NiI2 (R-3m, film, 1 layer, scanning tunnelling spectroscopy) was studied experimentally, and its band gap equals 2.3 eV.

V2Zn3O8 (Cmce, powder, UV-vis absorption edge with integrating sphere) was studied experimentally, and its band gap equals 2.96 eV.

Cu0.635Ga0.62Ge0.375S2 (I-42d, diffuse reflectance, 295 K) was studied experimentally, and its band gap equals 2.29 eV.

ZnP2 (P41212, 293 K) was studied experimentally, and its band gap equals 2.18 eV.

Li0.95Zn0.05Ge1.95Ga0.05N3 (Cmc21, diffuse reflectance) was studied experimentally, and its band gap equals 3.81 eV.

As measured, PbCl2 (Pnma, probably a direct gap, at an unstated temperature, from optical spectra, on microcrystals embedded in NaCl) is found to have a band gap of 4.86 eV.

SnO2 (P42/mnm, nanostructure, rutile (cassiterite), UV-Vis diffuse reflectance, 300 K) was studied experimentally, and its band gap equals 3.61 eV.

As measured, Fe0.17ZrSe2 (P-3m1, scanning tunnelling spectroscopy in air, 295 K) is found to have a band gap of 0.43 eV.

Tl0.9In0.9Sn0.1Se2 (I4/mcm, photoconductivity maximum, 300 K) was studied experimentally, and its band gap equals 1.66 eV.

As measured, Bi(SbTe2)3 (R-3m, optical absorption edge, 300 K) is found to have a band gap of 0.22 eV.

CuGaS2 (I-42d, film, chalcopyrite, photoluminescence, 10 K) was studied experimentally, and its band gap equals 2.52 eV.

P (Cmce, absorption edge from polarised infrared reflection) was studied experimentally, and its band gap equals 0.32 eV.

Cs2Pb2(IBr)3 (Pnma, optical absorption, 295 K) was studied experimentally, and its band gap equals 2.17 eV.

As measured, CoBr2 (P-3m1, film, 1 layer, scanning tunnelling spectroscopy) is found to have a band gap of 3.0 eV.

Sr0.94Ba0.06Cu2O2 (I41/amd, film, optical transmittance) was studied experimentally, and its band gap equals 3.24 eV.

As measured, GaSb (F-43m, film, room-temperature ellipsometry) is found to have a band gap of 0.68 eV.

As measured, Li2B4O7 (I41cd, surface, (100) face, photoemission and inverse photoemission) is found to have a band gap of 10.1 eV.

As measured, ZnTe (F-43m, film, optical transmission) is found to have a band gap of 2.25 eV.

As measured, I (Cmce) is found to have a band gap of 1.3 eV.

As measured, Te2P2O9 (Cc) is found to have a band gap of 4.3 eV.

Ag2SO4 (Fddd, powder, orthorhombic, UV-vis-NIR diffuse reflectance, 300 K) was studied experimentally, and its band gap equals 3.86 eV.

As measured, ZnCu2SnSe4 (I-4, film) is found to have a band gap of 0.9 eV.

Tl2Sn(AsSe3)2 (P-3, powder, diffuse reflectance) was studied experimentally, and its band gap equals 1.08 eV.

As measured, CdTe2 (Pa-3, film, indirect gap) is found to have a band gap of 1.08 eV.

As measured, Ni(HO)2 (P-3m1, powder, UV-Vis diffuse reflectance edge) is found to have a band gap of 3.5 eV.

As measured, SnSe2 (P-3m1, 1T layered hexagonal (trigonal), scanning tunneling spectroscopy, 77.6 K) is found to have a band gap of 1.21 eV.

GaAs0.71Sb0.29 (F-43m, nanostructure, zinc blende, micro-photoluminescence, 4 K) was studied experimentally, and its band gap equals 1.07 eV.

Bi2Se3 (R-3m, quintuple-layer structure, ARPES) was studied experimentally, and its band gap equals 0.3 eV.

FeSi (P213, cubic B20, infrared reflectivity with Kramers-Kronig analysis, 10 K) was studied experimentally, and its band gap equals 0.07 eV.

CsPbBrCl2 (Pnma) was studied experimentally, and its band gap equals 2.88 eV.

As measured, Te0.2Se0.8 (P3121, film, transmittance and reflectance) is found to have a band gap of 1.53 eV.

In0.557Ga0.443As (F-43m, film, zinc blende, tetragonally strained, optical absorption, 4 K) was studied experimentally, and its band gap equals 0.78 eV.